Experimental results

Li2AgPb (F-43m) was studied experimentally, and its unit cell equals a = 6.678 Å, 18.61 Å³ per atom. As measured, Ca2.95Eu0.025K0.025WO6 (P21/c) is found to have a unit cell of a = 5.546 Å, b = 5.811 Å, c = 9.72 Å. As measured, FeCo2Si (Fm-3m) is found to have a unit cell of a = 5.636 Å. As measured, H4NClO (P21/c) is found to have a unit cell of 9.77 Å³ per atom. As measured, TiNi1.019Sn (F-43m, doped, half-Heusler, 300 K) is found to have a unit cell of a = 5.93 Å. As measured, Dy3Rh2In4 (P-6, powder) is found to have a unit cell of a = 7.8 Å, c = 3.758 Å. As measured, AsS (C2/c) is found to have a unit cell of 25.36 Å³ per atom. CoO (C2/m, monoclinic antiferromagnetic, 10 K) was studied experimentally, and its unit cell equals a = 5.182 Å, b = 3.018 Å, c = 3.019 Å. V3H6C5NO7 (P21, 296 K) was studied experimentally, and its unit cell equals 11.53 Å³ per atom. Ba3Cr2WO9 (P-62c, 6-layer polytype) was studied experimentally, and its unit cell equals a = 5.691 Å, c = 13.957 Å. Bi2PdO4 (P4/ncc) was studied experimentally, and its unit cell equals a = 8.622 Å, c = 5.907 Å, 15.68 Å³ per atom. As measured, NaNO3 (R-3c, 120 K) is found to have a unit cell of a = 5.066 Å, c = 16.593 Å. CF (P-3m1, monolayer, fully fluorinated monolayer) was studied experimentally, and its unit cell equals a = 2.562 Å. As measured, HfSiS (P4/nmm) is found to have a unit cell of a = 3.52 Å, c = 8 Å, 16.52 Å³ per atom. In0.428Sn0.52Pd3.052 (I4/mmm) was studied experimentally, and its unit cell equals a = 4.1 Å, c = 7.481 Å. NaMn(GeO3)2 (C2/c, 153 K) was studied experimentally, and its unit cell equals a = 9.859 Å, b = 8.751 Å, c = 5.572 Å. Ga2O3 (C2/m, powder, 295 K) was studied experimentally, and its unit cell equals a = 12.226 Å, b = 3.039 Å, c = 5.808 Å. As measured, TmTl (Pm-3m) is found to have a unit cell of a = 3.67 Å, 24.72 Å³ per atom. As measured, ErFeO3 (Pnma) is found to have a unit cell of a = 5.582 Å, b = 7.591 Å, c = 5.263 Å, 11.15 Å³ per atom. As measured, Re2SnC10Cl2O10 (P21/c) is found to have a unit cell of 18.84 Å³ per atom. CuC6N14H10Cl2 (P21/c, 293 K) was studied experimentally, and its unit cell equals 11.42 Å³ per atom. As measured, Ti0.19Hf0.81NiSn (F-43m) is found to have a unit cell of a = 6.071 Å. Zn2Mo3O8 (P63mc, 18 K) was studied experimentally, and its unit cell equals a = 5.773 Å, c = 9.912 Å, 11.00 Å³ per atom. As measured, CoFe2O4 (Fd-3m, nanostructure) is found to have a unit cell of a = 8.354 Å. ErH6C6SNO8 (P21/c, 293 K) was studied experimentally, and its unit cell equals 11.09 Å³ per atom. As measured, Ti0.96Cr1.92Mo0.12 (Fd-3m) is found to have a unit cell of a = 6.948 Å. Sr2CoWO6 (I4/m, powder) was studied experimentally, and its unit cell equals a = 5.582 Å, c = 7.982 Å. Eu2ZnGe2S6O (P-421m, powder) was studied experimentally, and its unit cell equals a = 9.397 Å, c = 6.159 Å. As measured, Ca0.7Sr0.3TiGeO5 (P21/c, 298 K) is found to have a unit cell of b = 8.941 Å. As measured, SnS2 (P-3m1, CdI2-type layered) is found to have a unit cell of a = 3.67 Å. As measured, GdPb3 (Pm-3m, powder) is found to have a unit cell of a = 4.826 Å. As measured, KAgTeS3 (P21/c) is found to have a unit cell of a = 7.34 Å, b = 10.647 Å, c = 8.504 Å.